Sr2ScO3CuSe
Band gap: 2.95 eV

Cu0.675Ga0.62Ge0.365S2
Band gap: 2.24 eV

Cu3HoS3
Band gap: 1.65 eV

CuTe2
Band gap: 0 eV